Consider CaF₂, which has a bandgap of around 12.0 eV.

Eg(NiF₂) = 9.0 eV.

What is the bandgap of YOF? It is approximately 7.2 eV.

For LaF₃, the bandgap is around 9.7 eV.

BaF₂ is known to have a bandgap of approximately 10.59 eV.

It takes about 4.5 eV to lift an electron across the bandgap of CsIO₂F₂.